Table 5. Band gap of some solids
Material	$E_g$ (eV)
Mn0.5Cd0.5S	2.24
Tl3Bi3(PS4)4	1.88
Ir6In32S21	1.48
Eu3S4	1.7
Cd4GeS6	2.52
NiS	0.15
KFeS2	0.35
GaS	2.5
KBi3S5	1.26
Sn2S3	1.1